What is the energy gap of V₁₁Ge₈? It has none, as it is a metal. Ge₅Ir₃La₂ is metallic, so its energy gap is 0 eV. For Ag₂PbGeS₄, $E_g$ = 1.68 eV. The conduction band of Gd₄Ti(SeO)₄ lies 0.38 eV above its valence band.